Li2CdGeSe4 is a semiconductor. Its band gap is 2.5 eV.

SnS1.2Se0.8 is a semiconductor. Its band gap is 1.71 eV.